C22H14 (P-1)
Bandgap: 1.78 eV

EuH2
Bandgap: 1.85 eV

C28H20F4N6
Bandgap: 0.81 eV

U3F12(H2O)
Bandgap: 3.8 eV

Mn3As2H26S8N10
Bandgap: 2.46 eV

C4H4N6O5
Bandgap: 2.45 eV